Eg(Hg3Te2I2) = 1.93 eV.

For Bi4O5I2, Eg = 2.18 eV.

Sn2SbS1.8Se0.2I3 has a band gap of about 1.6 eV.

What is the band gap of TlI? It is 2.8 eV.